Reported measurements

compound, source, unit cell
"V4Cr2O13 (P21/c, 298 K)", measured, 14.33 Å³ per atom
"CeNi4Mn (F-43m, powder, cubic MgCu4Sn-type, 300 K)", measured, a = 6.989 Å
"MoO3 (Pnma, powder, orthorhombic alpha-MoO3, Pbnm setting)", measured, b = 13.84 Å
As2O3 (Fd-3m), measured, "a = 11.074 Å, 16.98 Å³ per atom"
"PH10C3NO4 (P21/c, 293 K)", measured, 8.25 Å³ per atom
CuH4C2S2N2Cl (Pbca), measured, "a = 6.923 Å, b = 11.416 Å, c = 15.576 Å, 12.82 Å³ per atom"
Mn2GeSe4 (Pnma), measured, "a = 13.35 Å, b = 7.765 Å, c = 6.307 Å, 23.35 Å³ per atom"
Fe6W6C (Fd-3m), measured, "a = 10.93 Å, 12.56 Å³ per atom"
"H10C4NClF2 (P21/c, 293 K)", measured, 9.31 Å³ per atom
Tb(BO2)3 (C2/c), measured, c = 6.215 Å
Mn0.83Ge0.93Bi1.99Te5 (P-3m1), measured, "a = 4.284 Å, c = 17.225 Å"
TaF5 (C2/m), measured, 14.23 Å³ per atom
Cs2Ni(PS3)2 (P21/c), measured, b = 12.696 Å
"V0.15TaS2 (P-3m1, doped, 1T, 300 K)", measured, "a = 3.363 Å, c = 5.894 Å"
"K2AgC3S3N3 (P21/c, 213 K)", measured, 21.14 Å³ per atom
"YFeCo5Ge6 (P6/mmm, 295 K)", measured, a = 5.106 Å
LiCl (Fm-3m), measured, a = 5.143 Å
KNa2P3O9 (P-1), measured, 13.45 Å³ per atom
"CuH11C4N5Cl2 (P21/c, 293 K)", measured, 10.16 Å³ per atom
PrSiRu (P4/nmm), measured, "a = 4.192 Å, c = 6.88 Å, 20.15 Å³ per atom"
La3Zn4Pd4 (Immm), measured, a = 4.195 Å
Pb2S(O2F)2 (C2/c), measured, a = 14.242 Å
Nb2N3 (Pnma), measured, "a = 8.206 Å, b = 2.984 Å, c = 8.133 Å"
"Ba3NiSb2O9 (P63/mmc, powder, 6H-A hexagonal perovskite)", measured, "a = 5.836 Å, c = 14.396 Å"